| Material | Eg (eV) |
|---|---|
| GdFe2BiO6 | 1.8 |
| GdScS3 | 2.1 |